SbSBr is a semiconductor whose bandgap is about 2.22 eV.

Eg(Rb2SnBr3Cl3) = 3.14 eV.

Consider Rb2TeBr6, which has a bandgap of 2.19 eV.

The bandgap is 2.53 eV in TlPb2Br3I2, against 2.0 eV in BiOBr0.875I0.125.

Te2Br is characterized by a bandgap of approximately 0.6 eV.

With a bandgap of 1.78 eV, Bi4BrI3O4 is a semiconductor.

La3AsS5Br2 is a semiconductor. Its bandgap is 2.83 eV.

Eg(Cs2SnCl4.25Br1.75) = 3.77 eV.

It takes 2.22 eV to lift an electron across the bandgap of Hg3Se2Br2.